Values from experiment

Researchers measured LiCoF4 (P21/c) and found that its unit cell is 10.61 Å³ per atom. When NaBaSb (P-62m, 200 K) is measured, the unit cell is a = 8.478 Å. Researchers measured H6C3S4 (P21/c, 294 K) and found that its unit cell is 12.72 Å³ per atom. Researchers measured C8H5F2IN3O (P-1, 293 K) and found that its unit cell is 12.45 Å³ per atom. Researchers measured C8H19AlCl2N2 (P21, 100 K) and found that its unit cell is 9.81 Å³ per atom. When VTeH9C3NO5 (P21/c, 100 K) is measured, the unit cell is 9.56 Å³ per atom. Researchers measured CeAuSb2 (P4/nmm, tetragonal, SDW A phase, 1.7 K) and found that its unit cell is a = 4.398 Å, c = 10.306 Å. Researchers measured YAl3(BO3)4 (R32, huntite-type trigonal, hexagonal setting, 296 K) and found that its unit cell is a = 9.286 Å, c = 7.231 Å. When Cr2HgO4 (Fd-3m, 293 K) is measured, the unit cell is a = 8.644 Å, 11.53 Å³ per atom. Researchers measured YI3 (R-3, powder) and found that its unit cell is c = 20.88 Å. When Ba2In2O5 (Ima2) is measured, the unit cell is a = 16.754 Å, b = 6.105 Å, c = 5.973 Å, 16.97 Å³ per atom. Researchers measured LiYbS2 (R-3m) and found that its unit cell is a = 3.842 Å, c = 18.54 Å. When Ca5As4H10O20 (C2/c) is measured, the unit cell is 11.96 Å³ per atom. Researchers measured Ca2CO4 (Pnma) and found that its unit cell is a = 6.261 Å, b = 4.859 Å, c = 8.488 Å, 9.22 Å³ per atom. When Br (Cmce, 170 K) is measured, the unit cell is a = 6.657 Å, b = 4.554 Å, c = 8.707 Å, 32.99 Å³ per atom. When AlN (P63mc) is measured, the unit cell is a = 3.11 Å, c = 4.98 Å, 10.43 Å³ per atom.